Na8Pb2(Ge2S6)2 has a band gap of around 2.43 eV.

It takes 2.2 eV to lift an electron across the band gap of Cu3NaSn2O6.

It takes 4.07 eV to lift an electron across the band gap of NaLa(WO4)2.

For NaI, Eg = 5.9 eV.

K8Na3Tl13 is metallic, so its band gap is 0 eV.

What is the band gap of Na8Si46? It has none, as it is a metal.